| Compound | Bandgap (eV) |
|---|---|
| lithium zinc arsenide | 1.51 |
| NaLiZnS2 | 3.41 |
| Zn0.76Ga0.24N0.24O0.76 | 2.83 |
| Ni0.5Zn0.5Fe2O4 | 2.02 |
| dizinc titanate | 3.44 |
| Sr2ZnGe2OS6 | 3.3 |
| Zn0.25Mn0.75Ga2Se4 | 2.52 |
| Mn0.47Zn0.53SiN2 | 3.8 |
| ZGP (ZnGeP2) | 2.2 |
| ZnIn2S4 (hexagonal) | 2.29 |